Ga2S3
Band gap: 2.84 eV

BaGa2Sb2
Band gap: 0.35 eV

Ni2MnGa
Band gap: 0 eV

ScGa3
Band gap: 0 eV

UIrGa
Band gap: 0 eV

Sm4GaSbS9
Band gap: 2.23 eV